Pb3.0SBr1.2I2.8 ($E_g$ = 2.26 eV) is a semiconductor.

Cs2PbI2Cl2 is a wide-gap material. Its band gap is approximately 3.04 eV.

CsGeI3 has a 1.6 eV band gap.

Consider TeI (α), which has a band gap of approximately 1.32 eV.